formula, source, formation enthalpy [kJ/mol]
"Y5Ge3 (P63/mcm, 298.15 K)", experimental, -718.4
"RbBr (Fm-3m, 298 K)", experimental, -391.2
"NbSi2 (P6222, give or take 0.017, at 298 K)", experimental, -161
"CaBr2 (Pnnm, 298.15 K)", experimental, -683
Al2Pt (Fm-3m), experimental, -252
"TaS2 (P63/mmc, powder)", experimental, -354
"Ca3N2 (Ia-3, powder)", experimental, -439.7
"Ni3S4 (Fd-3m, 298.15 K)", experimental, -301.1
"GdFe3 (R-3m, 298 K)", experimental, -37.2
YSn2 (Cmcm), experimental, -194.5
"Ca2V2O7 (P-1, 298 K)", experimental, -3083
"PaCl4 (I41/amd, give or take 0.027, at 298 K, from enthalpies of solution)", experimental, -1045
"RbO2 (I4/mmm, 298.15 K)", experimental, -278.7
"Co2TiSn (Fm-3m, powder, 298 K)", experimental, -154
"RbCl (Fm-3m, 298 K)", experimental, -436
"NaAl(SiO3)2 (C2/c, powder, 298.15 K)", experimental, -3030